The band gap is 3.26 eV in Li2CdSnS4, against 2.42 eV in CsAgCdS2. The band gap of Cu2CdGeS0.8Se3.2 is 1.45 eV. For cadmium, the band gap is zero.